Measured properties

LuB4Ru4 (I41/acd) by measurement -> unit cell a = 7.42 Å, c = 14.96 Å, 11.4 Å³ per atom
RbScO2 (R-3m, powder) by measurement -> unit cell a = 3.25 Å, c = 19.2 Å
TiNiSn (F-43m) by measurement -> unit cell a = 5.94 Å, 17.5 Å³ per atom
Gd2Fe14B (P42/mnm) by measurement -> unit cell a = 8.78 Å, c = 12.05 Å, 13.7 Å³ per atom
C6H7O4Br (P-1, 170 K) by measurement -> unit cell 10.9 Å³ per atom
PrFe2Ge2 (I4/mmm) by measurement -> unit cell a = 4.05 Å, c = 10.54 Å, 17.3 Å³ per atom
UHg2 (P6/mmm) by measurement -> unit cell a = 4.99 Å, c = 3.23 Å, 23.2 Å³ per atom
LaOs4P12 (Im-3) by measurement -> unit cell a = 8.08 Å